SiP2 exhibits a bandgap of around 2.0 eV. Zr5Si3 is a metal (E_g = 0 eV). Cu2ZnSn0.5Si0.5S4 is known to have a bandgap of around 1.7 eV. The accepted value for the bandgap of LiSi2N3 is 6.4 eV.